Consider Na₂Zn₂S₃, which has a band gap of 3.6 eV. Tl₂SiS₃ is known to have a band gap of about 2.6 eV. What is the band gap of KAgTeS₃? It is 2.4 eV. Hf₃Co(CuS₄)₂ (E_g = 0.22 eV) is a narrow-gap material.